It takes 2.88 eV to lift an electron across the bandgap of Y3GaS6.

CdHgC4(SN)4 exhibits a bandgap of approximately 3.27 eV.

KSb5S8 is characterized by a bandgap of 1.82 eV.

GeS0.39Se0.61 exhibits a bandgap of 1.33 eV.